V₂PbO₆ ($E_g$ = 2.6 eV) is a semiconductor. For Ca₅Mg₄(VO₄)₆, the gap is 2.59 eV. It takes about 5.1 eV to lift an electron across the gap of CdSiO₃. The conduction band of Bi₂InTaO₇ lies 2.81 eV above its valence band. Na₂MoO₄ is a wide-gap material whose gap is around 4.57 eV. For Pb₂V₃Se₅O₁₈, $E_g$ = 3.14 eV.